Table 7. Band gap of some solids
Material	Eg (eV)
K2Hg6S7	1.51
potassium chlorate	8.0